compound, source, unit cell
"Pd3Bi2S2 (I213, powder, 293 K)", experimental, a = 8.303 Å
"IrF4 (Fdd2, powder, 296 K)", experimental, c = 5.67 Å
Y4Sb3 (I-43d), experimental, "a = 9.05 Å, 26.47 Å³ per atom"
LiNd2IrO6 (P21/c), experimental, 12.01 Å³ per atom
"Y0.2Nd0.2Sm0.2Gd0.2Yb0.2B6 (Pm-3m, cubic CaB6-type)", experimental, a = 4.122 Å
"LaErS3 (Pnma, 193 K)", experimental, "a = 16.51 Å, b = 3.996 Å, c = 21.26 Å, 23.38 Å³ per atom"
"C10H7F2N3O (P-1, 294 K)", experimental, 10.66 Å³ per atom
Cr3C2 (Pnma), experimental, "a = 5.52 Å, b = 2.281 Å, c = 11.46 Å, 7.21 Å³ per atom"